Bandgap
- KC₆: 0 eV
- C₁₀H₄N₄S₄: 2.61 eV